Take the energy gap of MgSn(OH)₆ to be 4.09 eV. Rb₂HC₃N₃O₃ is known to have an energy gap of around 4.96 eV. KH₃(SeO₃)₂ possesses an energy gap of 4.88 eV. With an energy gap of about 2.02 eV, C₁₈H₄₂Bi₂I₉N₃ is a semiconductor. CH₄N₂O has an energy gap of 6.18 eV. Sr₃GeOSe₄ is a wide-gap material. Its energy gap is approximately 3.52 eV. Pb₂GeSe₄ is a semiconductor whose energy gap is around 1.42 eV. The valence and conduction bands of Ca₂Ge₇O₁₆ are separated by around 5.5 eV. CaGe₃ has an energy gap of 0 eV. It is a metal. Another example is Ba₃GeO, with an energy gap of about 0.58 eV.